U2PtC2 is a metallic conductor, and has no band gap.

Tl2Pt3 is a metallic conductor, and has no band gap.

E_g(potassium hexaiodoplatinate (K2PtI6)) = 1.36 eV.

What is the band gap of SrPt2As2? It has none, as it is a metal.

Nb3Pt has no band gap: it is a metal.

PrMo6S8 is a metallic conductor, and has no band gap.